| Material | Forbidden gap (eV) |
|---|---|
| InAs0.4Sb0.6 | 0.1 |
| EuAuIn | 0 |